The band gap is 0.68 eV for TlFeSe₂, 1.57 eV for Tl₂Hg₃Se₄, 4.1 eV for Tm(IO₃)₃ and 2.01 eV for CsCdTmTe₃.